The valence and conduction bands of CsCe2CuSe4 are separated by about 1.55 eV.

Consider SrGeOSe2, which has a forbidden gap of approximately 3.16 eV.

InCuSeS's forbidden gap is approximately 1.2 eV.

What is the forbidden gap of Cu2ZnSn0.8Si0.2Se4? It is around 1.3 eV.